Kr
Band gap: 11.61 eV

LaS0.108Se0.892F
Band gap: 2.23 eV

LaZn₃P₃
Band gap: 0.4 eV

LaPdBi
Band gap: 0.05 eV

LaCu₅
Band gap: 0 eV

LaCd₃P₃
Band gap: 0.73 eV